Zinc tin arsenide is known to have a forbidden gap of 0.7 eV. RbZn4As3 has a forbidden gap of around 0.58 eV. Zinc antimonate (ZnSb2O6) is a wide-gap material. Its forbidden gap is approximately 3.38 eV. The accepted value for the forbidden gap of Ba0.75Sr1.25ZnWO6 is 3.58 eV.